| Crystal | Eg (eV) |
|---|---|
| LaCoGe3 | 0 |
| BaCo2As2 | 0 |
| PuCoGa5 | 0 |
| Ca3Co4Sn13 | 0 |